For TmNiSb, Eg = 0.26 eV.

Take the band gap of NiS₂ to be 0.27 eV.